[measured] ZrMn6Sn5.2In0.8 (P6/mmm): unit cell = a = 5.445 Å, c = 8.991 Å
[measured] BaFe2Se3 (Pnma, powder, orthorhombic, double chains of edge-sharing FeSe4 tetrahedra, Pnma setting): unit cell = a = 11.94 Å, b = 5.444 Å, c = 9.174 Å
[measured] C8H7FN3O3 (P-1, 100 K): unit cell = 10.21 Å³ per atom
[measured] CHN5O3 (Cc, 173 K): unit cell = a = 7.995 Å, b = 9.14 Å, c = 6.227 Å
[measured] EuH4C6N2O7 (C2/c, 293 K): unit cell = 11.65 Å³ per atom
[measured] Nd2Co2SiC (Immm, 296 K): unit cell = a = 3.978 Å, b = 6.094 Å, c = 8.903 Å, 17.99 Å³ per atom
[measured] La0.952Gd0.048VO4 (I41/amd, nanostructure): unit cell = a = 7.447 Å, c = 6.532 Å
[measured] Dy5Ni2In4 (Pbam): unit cell = a = 7.877 Å, b = 17.842 Å
[measured] LaNiBN (P4/nmm): unit cell = a = 3.72 Å, c = 7.59 Å
[measured] Zr5Si3 (P63/mcm): unit cell = a = 7.886 Å, c = 5.558 Å, 18.71 Å³ per atom
[measured] Ag2H10C5S2N4 (P2/c, 293 K): unit cell = 11.71 Å³ per atom
[measured] Dy2Ni1.94Cd (P4/mbm): unit cell = a = 7.349 Å, c = 3.661 Å
[measured] CrSe (P63/mmc): unit cell = a = 3.71 Å, c = 6.03 Å, 17.97 Å³ per atom
[measured] Ba0.68Sr0.32TiO3 (P4mm, 295 K): unit cell = a = 3.969 Å, c = 3.979 Å
[measured] UPb3 (Pm-3m): unit cell = a = 4.783 Å, 27.36 Å³ per atom
[measured] Co6PbC22O22 (P-1, 296 K): unit cell = 15.94 Å³ per atom
[measured] Cu25Ni25Hf16.67Ti16.67Zr16.67 (Pm-3m, B2 austenite, cubic): unit cell = a = 3.167 Å
[measured] La3GaBr3 (Pm-3m): unit cell = a = 6.075 Å, 32.03 Å³ per atom
[measured] SrTb2O4 (Pnma): unit cell = a = 10.1 Å, b = 3.45 Å, c = 11.98 Å, 14.91 Å³ per atom
[measured] Na2Ho2B2TeO10 (P21/c, 293 K): unit cell = 12.03 Å³ per atom
[measured] C9H10 (P21/c, 298 K): unit cell = 8.95 Å³ per atom
[measured] CoH2C2O4 (P21/c, 105 K): unit cell = 14.89 Å³ per atom
[measured] Y2S3O12 (Pbcn): unit cell = a = 12.74 Å, b = 9.168 Å, c = 9.261 Å, 15.91 Å³ per atom
[measured] Rb6U5V2O23 (C2/c): unit cell = 17.12 Å³ per atom
[measured] U(CrC)4 (I4/m): unit cell = a = 7.936 Å, c = 3.075 Å
[measured] NaNbN2 (R-3m): unit cell = a = 3.144 Å, c = 16.942 Å
[measured] EuPt2 (Fd-3m): unit cell = a = 7.641 Å, 18.59 Å³ per atom
[measured] Nb0.25Mo0.75B2 (P6/mmm, AlB2-type hexagonal): unit cell = a = 3.055 Å
[measured] Ga3SbP2 (F-43m): unit cell = a = 5.665 Å
[measured] MnAs (P63/mmc, hexagonal NiAs-type (alpha), 298 K): unit cell = a = 3.717 Å, c = 5.705 Å
[measured] LiHoP4O12 (C2/c, 293 K): unit cell = 12.31 Å³ per atom
[measured] VCoSi (Pnma, powder): unit cell = a = 5.941 Å